For K(NiS)2, the band gap is zero. The valence and conduction bands of K2TiCu2S4 are separated by around 2.04 eV. K2ZnSn2Se6's band gap is about 1.71 eV. The band gap is 3.49 eV in KB3P2S10, against 1.51 eV in K2Hg6S7. KCeSiS4's band gap is 2.68 eV. It takes about 7.4 eV to lift an electron across the band gap of KBr. The band gap in Cs2KBiCl6 amounts to around 3.35 eV. KBiSe2 (alloy) has a 0.84 eV band gap. For K2Mg0.5Zn2.5Se4, the band gap is about 3.06 eV.